Reported measurements

In the laboratory, YbCu2Si2 (I4/mmm, from the heat capacity, on a single crystal) shows a Sommerfeld coefficient of 150 mJ/(mol K²).
According to lab measurements, Tl(NiSe)2 (I4/mmm, roughly, from the heat capacity, on a single crystal) has a Sommerfeld coefficient of 40 mJ/(mol K²).
In the laboratory, La2C3 (I-43d, with about 2% of the carbon missing, below 15 K, from the heat capacity, on a polycrystal) shows a Sommerfeld coefficient of 10.6 mJ/(mol K²).
According to lab measurements, PdCrO2 (R-3m, give or take 0.2, in the antiferromagnetic state, from 0.35 to 4 K, by heat capacity, on a polycrystal) has a Sommerfeld coefficient of 1.4 mJ/(mol K²).